LaSi₁₀
Band gap: 0 eV

triiron silicide (Fe₃Si)
Band gap: 0 eV

SmPt₂Si₂
Band gap: 0 eV

PrCu₂Si₂
Band gap: 0 eV

Ir₃Si₅Y₂
Band gap: 0 eV

samarium sesquitelluride (Sm₂Te₃)
Band gap: 0.7 eV

SmSF
Band gap: 2.53 eV

samarium (Sm)
Band gap: 0 eV

KSmGeSe₄
Band gap: 2.2 eV

samaria (Sm₂O₃)
Band gap: 5.0 eV